Hafnium mononitride is a metallic conductor, and has no band gap. The band gap in CoC₂(SN)₂ amounts to 3.2 eV. With a band gap of approximately 0.7 eV, indium(III) nitride is a semiconductor. What is the band gap of thorium(IV) nitride? It is about 1.7 eV.